Reported measurements

compound	Debye temperature (experimental) [K]
Ti2AlC (P63/mmc, polycrystal, calorimetric)	619
BaPd2As2 (P4/mmm, CeMg2Si2-type, primitive tetragonal, calorimetric)	248
BaF2 (Fm-3m, elastic)	282
NbC (Fm-3m, calorimetric)	790
MgCNi3 (Pm-3m, ceramic, cubic antiperovskite, calorimetric)	287
LaBiSSeO (P4/nmm, polycrystal, calorimetric)	218
La2Ni2In (P4/mbm, tetragonal Mo2FeB2 type, calorimetric)	226
LuMgCu4 (F-43m, calorimetric)	290
Fe0.393Ni0.607 (Fm-3m, elastic)	437
Zn (P63/mmc, elastic)	328
PbIn6Te10 (P3221, ceramic, 98% dense, alpha, trigonal filled beta-Mn type, elastic, 298 K)	141
Rh1.08Ge (P213, calorimetric)	357
Fe2.92Ge1.02Te2 (P63/mmc, hexagonal layered Fe3GeTe2 type, calorimetric)	210
SrMn2Sb2 (P-3m1, trigonal CaAl2Si2-type, calorimetric)	242
Fe0.91Ga0.09 (Im-3m, calorimetric)	413
Fe0.498Ni0.502 (Fm-3m, elastic)	419